E_g(Rb6(PS5)(P2S10)) = 2.3 eV.

RbHfCuSe3 is a semiconductor whose bandgap is 1.2 eV.

Rb4CuSb2Cl12 possesses a bandgap of about 0.9 eV.

For RbTaGeS5, E_g = 1.92 eV.